RbAuCl4 is characterized by a band gap of 2.37 eV.

Cd3PCl3 is a semiconductor with a band gap of 2.7 eV.